LiVO3 exhibits a band gap of about 3.1 eV.

LiIn2CuSe4 and LiGaS2 have band gaps of 1.5 and 4.15 eV, respectively.

The band gap of Li4CdSn2S7 (2.59 eV) is narrower than that of SrLiAl3N4 (4.7 eV).

The conduction band of Li2O lies 8.0 eV above its valence band.